Cs3Sb1.7Bi0.3Cl9's forbidden gap is 2.85 eV. BiPd₂ has no forbidden gap: it is a metal. Take the forbidden gap of BiSI to be approximately 1.63 eV. The valence and conduction bands of Bi2Te1.6S1.4 are separated by around 0.2 eV.